BaBi2Nb2O9 has a 3.3 eV forbidden gap. BaRu2As2 is a metal ($E_g$ = 0 eV). Ba2GdSbO6's forbidden gap is about 4.46 eV. Ba2As2S5 has a forbidden gap of approximately 2.02 eV. $E_g$(Ba2In2O5) = 2.94 eV. Ba2In2Si3O10S is a wide-gap material with a forbidden gap of approximately 4.64 eV. Another example is Ba3SiSe5, with a forbidden gap of 2.58 eV. Ba2AlSbS5 is a semiconductor whose forbidden gap is 2.57 eV. KBa2SnS4Cl is a semiconductor with a forbidden gap of 2.3 eV. Ba5Ta4O15 has a 3.9 eV forbidden gap.